Table 1. Band gap of some solids
Material	$E_g$ (eV)
IrOsY	0
Be5Os	0
cadmium osmate (Cd2Os2O7)	0.08
LaOs4As12	0